Consider K2Cd2Te3, which has a band gap of around 1.93 eV. Take the band gap of Rb2Au2Cd2S4 to be around 2.81 eV.